OsZr is metallic, so its band gap is 0 eV.

For osmium (Os), the band gap is zero.

LaOs₄As₁₂ is a metal ($E_g$ = 0 eV).

Mo₃Os has a band gap of 0 eV. It is a metal.